Take the band gap of NiOOH to be around 1.75 eV.

For LiNiO2, $E_g$ = 0.4 eV.

Lu2NiMnO6 exhibits a band gap of 1.56 eV.

What is the band gap of EuNi2P4? It has none, as it is a metal.